The bandgap in BaBiBS₄ amounts to 2.34 eV. With a bandgap of 2.64 eV, EuV₂BiO₈ is a semiconductor. Au₂Bi is a metallic conductor, and has no bandgap. E_g(YbV₂BiO₈) = 2.6 eV.